{"formula": "Fe (Im-3m): Average local magnetic moment of a Mn solute atom in bcc Fe with 1.5 at.% Mn at room temperature (positive = parallel to the Fe magnetisation)", "source": "measured", "value [muB per Mn atom]": 0}